Bandgap
- V₃O₅: 0.62 eV
- Te₂V₂O₉: 2.0 eV